Energy gap
- TmIn₃: 0 eV
- indium phosphide: 1.35 eV
- CsInSe₂: 2.81 eV
- In₂Au: 0 eV